YbOs4Sb12 is metallic, so its band gap is 0 eV. How wide is the band gap in PbSb2S4? It's approximately 1.13 eV. For TaSb2, the band gap is zero. The conduction band of Ba2Sb2O2S3 lies 2.78 eV above its valence band.